$E_g$(copper tantalum selenide) = 2.35 eV. AgBiSeO is known to have a band gap of 0.95 eV. Cs₂HgSn₃Se₈ possesses a band gap of 1.96 eV. The band gap of Pb₄SeBr₆ is approximately 1.6 eV. ZnCu1.6Ag0.4SnSe4 is a semiconductor with a band gap of about 0.95 eV. For neodymium sesquiselenide, $E_g$ = 1.6 eV. Mo₆Se₈ is a metallic conductor, and has no band gap. It takes around 2.62 eV to lift an electron across the band gap of BaIn₂Se₄. Thallium monoselenide has a 0.74 eV band gap. For HfS0.4Se1.6, the band gap is 1.35 eV.